Some typical values of the band gap are 0 eV for Be₅Ir and 0 eV for Be₁₃Eu.